What is the gap of YbMo6Se8? It has none, as it is a metal.

The gap of Mo3Os is 0 eV, as it is metallic.

Molybdenum(IV) telluride has a gap of approximately 1.0 eV.

SiMo3 is metallic, so its gap is 0 eV.